| Crystal | Bandgap (eV) |
|---|---|
| Ba2As2S5 | 2.02 |
| CuPS3 | 2.2 |
| NiC2(SN)2 | 2.5 |
| Cu2Sn0.5Si0.5S3 | 1.4 |